Cs2ZnGe3Te8 possesses a bandgap of 1.07 eV.

Zn2Te3O8 has a bandgap of 3.75 eV.